The energy gap is 2.08 eV for Li3Ge3Se6, 2.74 eV for RbGeBr3, 2.28 eV for Cu0.665Ga0.635Ge0.36S2, 0 eV for Ca3Ir4Ge4, 0 eV for GeIrZr and 0.5 eV for ZrGeTe4.